Experimental results

AlAs (F-43m, film, 4.2 K): Slope of the valence-band offset of AlxGa1-xAs below GaAs against the Al fraction x, linear from x = 0 to 1 at 4.2 K; positive means that the valence-band top falls with Al, so replacing Al in AlAs by Ga raises it by this much per unit Ga fraction (a band-edge shift, not the change in the gap) by measurement -> value 0.57 eV per unit Al fraction
AlAs (F-43m, 12 K): Linear coefficient of the indirect Gamma-X gap of AlxGa1-xAs in the Al fraction x, in the fit Eg = 1.988 + 0.207x + 0.055x^2 eV to layers with 0.38 < x < 0.81 at 12 K; positive means that the gap rises with Al, so replacing Al by Ga lowers it by measurement -> value 0.207 eV per unit Al fraction